With a band gap of 2.7 eV, Bi0.5Y0.5VO4 is a semiconductor. KZn2BO3Cl2 is an insulator whose band gap is approximately 6.39 eV. Take the band gap of ScNb(PbO3)2 to be approximately 3.2 eV. The band gap in potassium calcium niobate (KCa2Nb3O10) amounts to approximately 3.5 eV. Pr2TeO2 is a semiconductor. Its band gap is around 2.6 eV. Tricalcium divanadate possesses a band gap of approximately 3.55 eV.